Ga2Se0.3Te2.7
Band gap: 1.15 eV

Tl₄SiSe₄
Band gap: 1.7 eV

Re₆Se₈Cl₂
Band gap: 1.58 eV

Zn0.12Mn0.88Ga2Se4
Band gap: 2.65 eV